Ca5Ga2Sb6 is characterized by a band gap of 0.43 eV.

CuAl0.5Ga0.5Se2 is a semiconductor with a band gap of around 2.21 eV.

Mo8Ga41 has no band gap: it is a metal.

CuGa3S5 is a semiconductor with a band gap of 2.4 eV.

GaPt is a metal ($E_g$ = 0 eV).

Consider In0.82Ga0.18As, which has a band gap of about 0.54 eV.